| composition | band gap [eV], lab-measured |
|---|---|
| KCeSe4 (P4/nbm, UV-vis reflectance) | 1.54 |
| B (Pnnm, near-infrared and optical absorption edge) | 2.1 |
| RuSb2 (Pnnm, powder, thermal activation of conductivity, 300 K) | 0.3 |
| Ni0.91Fe0.09O (R-3m, film, optical transmittance) | 3.72 |
| In6Se7 (P21/m, thermal activation of intrinsic conductivity) | 0.52 |
| Cu2ZnGeSe4 (I-4, film, kesterite, external quantum efficiency and photoluminescence, 300 K) | 1.36 |
| Tl2Te3 (C2/c) | 0.68 |
| Ga0.938In0.062As0.059Sb0.941 (F-43m, infrared transmission) | 0.64 |